| Compound | Energy gap (eV) |
|---|---|
| Cs3Bi1.34Sb0.66Br9 | 2.49 |
| BiGaTeO6 | 3.49 |
| SrBi2O6 | 1.93 |
| BiGdO3 | 2.25 |
| AgPbBiSe3 | 0.48 |
| Bi2Te1.6S1.4 | 0.2 |